CeRh3B2 has no gap: it is a metal. With a gap of about 1.8 eV, Cs3BAs2 is a semiconductor. The gap of Y3Os8B6 is 0 eV, as it is metallic. BC2N is a semiconductor with a gap of 2.0 eV. Another example is KSr4B3O9, with a gap of 3.91 eV. Mn2B is a metal ($E_g$ = 0 eV).